| compound | unit cell, measured |
|---|---|
| Pd0.74Ir0.26 (Fm-3m, nanostructure) | a = 3.89 Å |
| EuB4O7 (Pmn21, powder) | b = 4.435 Å |
| H9C3N2O2 (P21/c, 298 K) | 8.65 Å³ per atom |
| SrDyCuSe3 (Pnma, powder) | c = 13.476 Å |
| K4HgP2 (R-3m) | a = 5.671 Å, c = 26.977 Å, 35.78 Å³ per atom |
| Sr2MnGaO5 (Imma, powder, 2 K) | a = 5.354 Å, b = 16.226 Å, c = 5.489 Å |
| ZnV2O4 (Fd-3m, powder) | a = 8.408 Å |
| Fe2TeSe (P4/nmm) | a = 3.801 Å, c = 5.998 Å |
| VInTe2O8 (P21/c, 200 K) | 14.09 Å³ per atom |
| CsLuS2 (P63/mmc) | a = 3.98 Å |
| ThAs1.23S0.77 (P4/nmm, 295 K) | a = 4.022 Å, c = 8.483 Å |
| YMgAg0.78Au1.22 (Fm-3m) | a = 6.9 Å |
| Ce0.91Fe4Sb11.97 (Im-3) | a = 9.14 Å |
| KMnBi (P4/nmm, powder, 295 K) | c = 8.314 Å |
| Ba4NaAl2B8Cl3O18 (P42nm, 293 K) | a = 12.048 Å, c = 6.816 Å, 13.74 Å³ per atom |
| SbI3Cl8 (P-1) | a = 7.09 Å |